What is the band gap of CePt2Sn2? It has none, as it is a metal. For UCuSn, the band gap is zero. CsGaSnS4 has a 3.02 eV band gap. The band gap is 2.31 eV in Ba8Sn4S15, against 0.94 eV in AgInSnSe4. Cs2Sn2IBr5 (Eg = 1.71 eV) is a semiconductor. Pb0.8Sn0.2Te is characterized by a band gap of 0.2 eV. For Ge0.825Sn0.175, the band gap is approximately 0.38 eV. BaSn5 has a band gap of 0 eV. It is a metal. CsSnBr2Cl's band gap is 2.1 eV.